The accepted value for the gap of Sm2Mn3Sb4S12 is around 1.5 eV. The gap in MnGa2Se4 amounts to around 2.5 eV. YMn2O5's gap is 1.21 eV. The gap of Li2MnSnSe4 is around 2.03 eV. NaMnPO4 is characterized by a gap of 5.18 eV. Mg0.457Mn0.543SiN2 has a 3.6 eV gap.